ZnSb is known to have a band gap of around 0.56 eV.

For Ga0.6In0.4Sb, $E_g$ = 0.4 eV.

CrSb is metallic, so its band gap is 0 eV.

Ba4In8Sb16's band gap is 0.1 eV.

Cs(SbS2)2 possesses a band gap of 2.05 eV.

The valence and conduction bands of Ag5SbS4 are separated by around 1.6 eV.

Consider Si2Sb2Te5, which has a band gap of 0.62 eV.

MnSb2S4 exhibits a band gap of 1.0 eV.

CaSb2 has a band gap of 0 eV. It is a metal.

Gd4GaSbS9 has a band gap of 2.41 eV.